LaBS3 has a band gap of 3.18 eV.

Ba5In4Te4S7 possesses a band gap of 2.13 eV.

SnS1.2Se0.8 possesses a band gap of 1.71 eV.

Nickel disulphide's band gap is 0.27 eV.

E_g(SrY2S4) = 3.1 eV.

How wide is the band gap in copper iron tin sulphide? It's 1.5 eV.

Lithium indium disulfide is known to have a band gap of approximately 3.57 eV.

The band gap of NbPbS3 is 0 eV, as it is metallic.

Gd2SO2 is a wide-gap material. Its band gap is 4.6 eV.

E_g(bismuth disulfide) = 1.1 eV.